Table 5. Band gap of some solids
Material	Eg (eV)
CuGa0.95In0.05S2	2.41
Ga2.25As0.75Se2.25	1.7